Tl₂Hg₃S₄
Bandgap: 2.05 eV

TlHgCl₃
Bandgap: 2.74 eV